Reported measurements

CdTe (F-43m, powder, 294 K): Compressibility of the mean instantaneous Cd-Te bond length from EXAFS in zinc-blende CdTe, -(1/r)(dr/dP), at zero pressure and room temperature (positive: the bond shortens under hydrostatic pressure); Murnaghan fit over 0.4-3.1 GPa | measured | value 7.23 1e-12 1/Pa